compound, source, isomer shift [mm/s]
"FeBW (Pnma, against α-iron, at 293 K, by Mössbauer spectroscopy, on a powder, for Fe)", experimental, -0.02
"SnSe2 (P-3m1, against SnO₂, for Sn)", experimental, 1.36
"CsSnBr3 (Pm-3m, against SnO₂, at room temperature, by Mössbauer spectroscopy, on a powder, for Sn)", experimental, 3.9
"Cs2SnCl6 (Fm-3m, against SnO₂, by Mössbauer spectroscopy, on a powder, for Sn)", experimental, 0.46
"Ni3Sn (P63/mmc, against SnO₂, for Sn)", experimental, 1.5
"LiFeP (P4/nmm, against α-iron at room temperature, by Mössbauer spectroscopy, on a powder, for Fe)", experimental, 0.247
"Cs2SnI6 (Fm-3m, against SnO₂, by Mössbauer spectroscopy, on a powder, for Sn)", experimental, 1.32